Nb2Se3
Band-gap energy: 0 eV

RbSmGeSe4
Band-gap energy: 2.2 eV

BaGa4Se7
Band-gap energy: 2.64 eV

Cu2.03Zn1.04Ge0.66Si0.31Se4
Band-gap energy: 1.47 eV